Values from experiment

Cu3SbS4 (I-42m, powder) | lab-measured | melting point 905 K
LaSi (Pnma, polycrystal) | lab-measured | melting point 1890 K
DyS (Fm-3m) | lab-measured | melting point 2630 K
InPd (Pm-3m) | lab-measured | melting point 1560 K
V0.89Ta0.11 (Im-3m) | lab-measured | melting point 2150 K
CeC2 (Fm-3m) | lab-measured | melting point 2520 K
Os (P63/mmc) | lab-measured | melting point 3310 K
Sr3WO6 (Fm-3m) | lab-measured | melting point 2500 K